The accepted value for the band gap of LiCdP is 1.3 eV. The accepted value for the band gap of lithium indium sulfide is 3.57 eV. Consider Li6PS5I, which has a band gap of around 3.91 eV. Lithium manganese(III,IV) oxide (LiMn2O4) is a semiconductor with a band gap of 1.2 eV. It takes 7.5 eV to lift an electron across the band gap of lithium carbonate (Li2CO3). With a band gap of 2.3 eV, Li2In2GeSe6 is a semiconductor. The band gap of Li2In2GeS6 is 3.45 eV. Li2Mg2Ge2S6 is a wide-gap material with a band gap of 3.18 eV. LiNb0.55Ta0.45O3 is a wide-gap material with a band gap of 3.97 eV. How wide is the band gap in Li2MnSn3S8? It's 1.28 eV.